BaHgSnSe4 is characterized by a bandgap of 1.98 eV.

CoSn3 is metallic, so its bandgap is 0 eV.

YbZnSn has a bandgap of 0 eV. It is a metal.

Cu2MgSn3S8 exhibits a bandgap of approximately 1.65 eV.

SnS0.83Se1.17 possesses a bandgap of about 1.53 eV.

SrNiSn3 is a metallic conductor, and has no bandgap.